compound & method & value [1e-13 cm/dyn per ion] \\
\hline
MnTlF3 (Pm-3m): Spin-lattice stress coefficient C11 of Mn2+ in TlMnF3: the single-ion magnetic anisotropy induced per unit of axial stress along a cube axis, per Mn ion (cm/dyn is cm-1 per dyn/cm2), from antiferromagnetic resonance under stress after the magnetic dipolar contribution is taken off. Positive as printed, in the authors' convention & experiment & 4.7 \\